Measured properties

Sr2CaWO6 (P21/c, powder): Indirect optical band gap of undoped room-temperature Sr2CaWO6, which the authors index as orthorhombic Pmm2 (other diffraction work assigns the room-temperature phase to P21/n); the gap itself, not a difference between phases by measurement -> value 3.79 eV
AlN (P63mc, 4.2 K): In-plane deformation potential C2 of the lowest (A) exciton of wurtzite AlN, per unit of basal-plane strain (exx + eyy, x along [11-20]) at fixed strain along c, so without Poisson relaxation. A positive value means the exciton energy falls under tensile strain (115 meV per 1%). Obtained from measured slopes under uniaxial stress along a and along c, with published Brillouin elastic constants; error about 10% by measurement -> value 11.5 eV